Dicalcium magnesium disilicate is an insulator with a band gap of approximately 7.0 eV. The band gap of HgMg is 0 eV, as it is metallic. Mg2Cu has a band gap of 0 eV. It is a metal. The band gap in MgDy2S4 amounts to about 2.38 eV.